The energy gap is 3.06 eV for praseodymium orthovanadate (PrVO4), 3.68 eV for Zn3Pb3TeV2O14, 3.1 eV for lithium metavanadate, 0.15 eV for tetravanadium heptoxide (V4O7), 2.24 eV for vanadia and 2.6 eV for V2PbO6.